Take the band gap of Cs₄GeP₄S₁₂ to be 3.1 eV. Trimagnesium diphosphide (Mg₃P₂) is known to have a band gap of around 1.6 eV. SnP₂S₆ (Eg = 2.3 eV) is a semiconductor. For MoNiP, the band gap is zero.